| Crystal | Energy gap (eV) |
|---|---|
| GaAs0.4P0.6 | 2.1 |
| BaGe7P12 | 1.6 |
| Cs2FeP2Se6 | 2.02 |
| Na6Pb3(PS4)4 | 2.7 |
| P2Pd3S8 | 2.12 |
| Ni2P | 0 |
| Fe2P | 0 |
| MgSiP2 | 2.03 |
| Rb3AuP2Se8 | 2.22 |
| Ca2Cu6P5 | 0 |